Band gap
- TmVO4: 3.7 eV
- Tm2S3: 2.43 eV
- CeTmS3: 1.3 eV
- LaTmS3: 1.6 eV